Values from experiment

| formula | value [% of Sr replaced by Ba], experimental |
|---|---|
| SrAl4 (I4/mmm): Approximate share of the Sr in SrAl4 that must be replaced by Ba for the charge-density-wave order to vanish (its ordering temperature drops abruptly from about 100 K to zero there) | 50 |